Reported measurements

## Te2Mo (P63/mmc, 77 K): Position of the filled in-gap state at a single Br-on-Te dopant in n-type bulk 2H-MoTe2, as the sample bias of its tunnelling-conductance peak at 77 K (approximate; negative = below the Fermi level, which lies near the conduction band edge, about 1 eV above the valence band); about 2.8e18 Br per cm3
Experimental results
value: -0.7 V